Experimental results

Experiments find that MgCl2 (R-3m, at 589.3 nm, in the basal plane) has a refractive index of 1.7.
Experiment gives Al0.363Ga0.637N (P63mc, at 632.8 nm, in the basal plane) a refractive index of 2.3.
Experiment gives Ca2MgSi2O7 (P-421m, at 589 nm, in the basal plane) a refractive index of 1.6.
Experiments find that Bi2Ga4O9 (Pbam, at 580 nm, least principal value) has a refractive index of 2.1.
Experiment gives BaTiS3 (P63/mmc, along c) a refractive index of 3.4.
Experiments find that LiAlSiO4 (R3, for visible light polarised in the basal plane) has a refractive index of 1.6.
Experiments find that BaB2O4 (R-3c, powder, at 589 nm, in the basal plane) has a refractive index of 1.7.
Experiment gives NiSO10H12 (P41212, powder, at 589 nm, in the basal plane) a refractive index of 1.5.
Experiment gives Ba2SiO4 (Pnma, at 589 nm, least principal value) a refractive index of 1.8.
Experiment gives CaI2O6 (P21/c, at 589 nm, middle principal value) a refractive index of 1.8.
Experiment gives ZrSiO4 (I41/amd, at 589 nm, along c) a refractive index of 2.
Experiments find that LiInS2 (Pna21, at 1064 nm, greatest principal value, 293 K) has a refractive index of 2.2.
Experiments find that CdSb (Pbca, at 3000 nm, middle principal value) has a refractive index of 4.6.
Experiment gives FeSiO3 (Pbca, at 589 nm, middle principal value) a refractive index of 1.8.